Measured properties

Experiments find that CoC2O4 (P21/c, powder) has a formation enthalpy of -858 kJ/mol.

Experiment gives CsBF4 (Pnma, 298.15 K) a formation enthalpy of -1888 kJ/mol.

Experiments find that Ti3Cu4 (I4/mmm) has a formation enthalpy of -68 kJ/mol.

Experiment gives C5H10O3N2 (P212121) a formation enthalpy of -826 kJ/mol.

Experiment gives Rb2TiCl6 (Fm-3m, powder, 298.15 K) a formation enthalpy of -1778 kJ/mol.

Experiment gives Na2WO4 (Fd-3m, 298 K) a formation enthalpy of -1542 kJ/mol.

Experiments find that Nd5Ir3 (P4/ncc, powder) has a formation enthalpy of -477.6 kJ/mol.

Experiments find that Al5Co2 (P63/mmc) has a formation enthalpy of -290 kJ/mol.

Experiment gives MgTi2O5 (Cmcm, 298 K) a formation enthalpy of -2509 kJ/mol.

Experiments find that RhO2 (P42/mnm, powder, 298.15 K) has a formation enthalpy of -244.9 kJ/mol.

Experiment gives NaSn (I41/acd, 298 K) a formation enthalpy of -46.02 kJ/mol.

Experiment gives Ag8SnSe6 (Pmn21) a formation enthalpy of -320.4 kJ/mol.